CuN3
Band-gap energy: 4.17 eV

ZnGa2GeN4
Band-gap energy: 3.02 eV

NaYbS2
Band-gap energy: 2.7 eV

Na3VS4
Band-gap energy: 2.1 eV